Table 3. Band gap of some solids
Material	Eg (eV)
InGaS₃	2.73
Ti₂InC	0